Measured properties

formula & method & value [cm-1] \\
\hline
TePb (Fm-3m, 295 K): Approximate wavenumber of the higher of two local vibrational modes assigned to Gd impurities in PbTe, at room temperature (Gd content not stated in the abstract) & experiment & 230 \\